Na4SnSe4 ($E_g$ = 2.17 eV) is a semiconductor. The band gap of NaSb3F10 is around 5.0 eV. Pb3Na has a band gap of 0 eV. It is a metal. The band gap of NaSbO3 is 3.6 eV. NaI is an insulator. Its band gap is 5.9 eV. The conduction band of Na6Cd7S10 lies approximately 2.62 eV above its valence band. Na2ZnGe2S6 exhibits a band gap of 3.25 eV. Na2Nb4O11 is a wide-gap material with a band gap of approximately 3.6 eV. NaInS2 possesses a band gap of 2.3 eV. The accepted value for the band gap of NaLa(WO4)2 is approximately 4.07 eV.